For NiSi, the band gap is zero. Ta5Si3 has no band gap: it is a metal.